Measured properties

formula & method & Debye temperature [K] \\
\hline
GaAs (F-43m, calorimetric) & experiment & 347 \\
BaPd2As2 (P4/mmm, CeMg2Si2-type, primitive tetragonal, calorimetric) & experiment & 248 \\
Ba2Cu2Ni(SeO)2 (I4/mmm, polycrystal, calorimetric) & experiment & 221 \\
CaCu1.86P2 (I4/mmm, ceramic, ThCr2Si2-type, calorimetric) & experiment & 359 \\
Mo5P1.1B1.9 (I4/mcm, tetragonal Cr5B3 type, calorimetric) & experiment & 492 \\
Cu (Fm-3m) & experiment & 347 \\
Sr2CuO3 (Immm, orthorhombic chain cuprate, calorimetric) & experiment & 448 \\
TaSe1.48S0.52 (P63/mmc, 2H, calorimetric) & experiment & 207 \\
Y3Co (Pnma, ceramic, cementite Fe3C-type orthorhombic, calorimetric) & experiment & 222 \\
URhIn5 (P4/mmm, tetragonal HoCoGa5-type, calorimetric) & experiment & 187 \\
Sr2RuO4 (I4/mmm, calorimetric) & experiment & 410 \\
Ba4Ru3O10 (Cmce, polycrystal, calorimetric) & experiment & 317 \\
Be (P63/mmc) & experiment & 1440 \\
SrGa0.2Al0.8Ge (P6/mmm, calorimetric) & experiment & 293 \\
Li4Ti5O12 (Fd-3m, ceramic, spinel Li[Li1/3Ti5/3]O4, calorimetric, 0 K) & experiment & 725 \\
S (Fddd, with the velocities taken at room temperature, from ultrasonic velocities, on a single crystal) & experiment & 188 \\
Sn4Ir (I41/acd, from the low-temperature specific heat, on a single crystal) & experiment & 256 \\
NbSeS (P63/mmc, calorimetric) & experiment & 236 \\
Th (Fm-3m) & experiment & 160 \\
ZrAs1.58Se0.39 (P4/nmm, tetragonal PbFCl type, calorimetric) & experiment & 356 \\
Mg2Pb (Fm-3m, elastic) & experiment & 275 \\
W (Im-3m) & experiment & 383 \\
La3Rh4Sn13 (Pm-3n, ceramic, cubic skutterudite-related (Remeika phase), calorimetric) & experiment & 234 \\
CaSb2 (P21/m, calorimetric) & experiment & 231 \\